composition & method & unit cell \\
\hline
NbS2 (P-3m1, film, 293 K) & experiment & a = 3.42 Å, c = 5.938 Å \\
H3CO3 (P21/c) & experiment & 8.83 Å³ per atom \\
Rb (Im-3m, 77 K) & experiment & a = 5.612 Å, 88.37 Å³ per atom \\
GdCo3B2 (P6/mmm) & experiment & a = 5.058 Å, c = 3.02 Å \\